GaTe0.6Se0.4 possesses a bandgap of around 1.78 eV. What is the bandgap of Sr2GaSbO6? It is around 3.83 eV. Li0.6Ag0.4GaS2 is a wide-gap material with a bandgap of 3.4 eV. The accepted value for the bandgap of Ba4Ga4SnSe12 is 2.16 eV. The bandgap of ZnGeGaN3 is around 3.03 eV. Y3Ga5O12 has a 6.6 eV bandgap.